Band gap
- PbGa₄S₇: 3.08 eV
- Bi₂Te₂S: 0.22 eV
- AgBi₃S₅: 0.6 eV
- Na₂SrSiS₄: 3.87 eV